CaTa4O11
Gap: 4.4 eV

CaLa4Ti4O15
Gap: 3.79 eV

Ca2.5Sr0.5Ti2O7
Gap: 3.9 eV

calcium magnesium nitride
Gap: 3.2 eV